Some typical values of the energy gap are 2.47 eV for Li2BaSiSe4 and 1.88 eV for Ba4Hf1.056Zr2.944S12.